{"formula": "Cd0.56Mn0.44Te (F-43m)", "source": "lab-measured", "unit cell": "a = 6.427 Å"}
{"formula": "La2ZnIrO6 (P21/c, powder, 4 K)", "source": "lab-measured", "unit cell": "a = 5.592 Å, b = 5.691 Å"}
{"formula": "KVOF4 (P21/c)", "source": "lab-measured", "unit cell": "14.67 Å³ per atom"}
{"formula": "Ba2ReO5 (Pnma)", "source": "lab-measured", "unit cell": "a = 7.323 Å, b = 5.774 Å, c = 11.412 Å, 15.08 Å³ per atom"}
{"formula": "As2O3 (Fd-3m)", "source": "lab-measured", "unit cell": "a = 11.074 Å, 16.98 Å³ per atom"}
{"formula": "SbPbClO2 (Cmcm)", "source": "lab-measured", "unit cell": "a = 5.603 Å, b = 12.245 Å, c = 5.448 Å, 18.69 Å³ per atom"}
{"formula": "AgGaSe2 (I-42d, powder)", "source": "lab-measured", "unit cell": "a = 5.99 Å"}
{"formula": "Sb2S3 (Pnma, powder, orthorhombic stibnite)", "source": "lab-measured", "unit cell": "c = 3.829 Å"}
{"formula": "Ba3Si4P6 (P21/m)", "source": "lab-measured", "unit cell": "23.99 Å³ per atom"}
{"formula": "Mn3Ga (P63/mmc)", "source": "lab-measured", "unit cell": "a = 5.391 Å, c = 4.348 Å"}
{"formula": "VO2 (Pnma)", "source": "lab-measured", "unit cell": "a = 9.39 Å, b = 2.93 Å, c = 4.89 Å, 11.21 Å³ per atom"}
{"formula": "ZrHg3(SeCl3)2 (P21/c)", "source": "lab-measured", "unit cell": "a = 6.633 Å, c = 13.113 Å"}
{"formula": "RbI (Fm-3m)", "source": "lab-measured", "unit cell": "a = 7.342 Å, 49.47 Å³ per atom"}
{"formula": "CaMg2 (P63/mmc, 293 K)", "source": "lab-measured", "unit cell": "a = 6.261 Å, c = 10.157 Å, 28.74 Å³ per atom"}
{"formula": "Cr2.97Fe0.03Si (Pm-3n, doped, A15 cubic)", "source": "lab-measured", "unit cell": "a = 4.555 Å"}
{"formula": "BaZnCO3F2 (P63/m)", "source": "lab-measured", "unit cell": "a = 4.852 Å, c = 9.854 Å, 12.56 Å³ per atom"}